For LaInPt, the energy gap is zero. La5Rh4 is a metallic conductor, and has no energy gap. For CuLaPbS3, the energy gap is 1.5 eV. La2Rh3Ge5 has an energy gap of 0 eV. It is a metal. LaNi5 has an energy gap of 0 eV. It is a metal. La3WO6Cl3's energy gap is 3.84 eV. La5Ti2CuS5O7 has a wider energy gap (1.9 eV) than LaSbSe2O (1.0 eV). What is the energy gap of LaIr5? It has none, as it is a metal. It takes around 2.6 eV to lift an electron across the energy gap of CdLa2S4.